Task: give the experimental result for ZnPt (P4/mmm).
Answer: unit cell a = 2.86 Å, c = 3.51 Å, 14.4 Å³ per atom

Q: What unit cell has been measured for C7H9O5S (P-1, 150 K)?
A: 10.4 Å³ per atom.

Task: give the experimental result for BaPS3 (P21/c).
Answer: unit cell 25.4 Å³ per atom

Task: give the experimental result for Na2Te (Fm-3m).
Answer: unit cell a = 7.33 Å, 32.8 Å³ per atom